{"formula": "GdB12 (Fm-3m)", "source": "experimental", "unit cell": "a = 7.524 Å"}